Table 2. Band gap of some solids
Material	Eg (eV)
copper diphosphide (CuP2)	1.55
YOs4P12	0
Ga0.2In0.8P	1.54
EuFe2P2	0
LiCdP	1.3
calcium diphosphate	8.3